Table 1. Band gap of some solids
Material	$E_g$ (eV)
Ag6HgSiSe6	1.0
AgBiSe2	0.6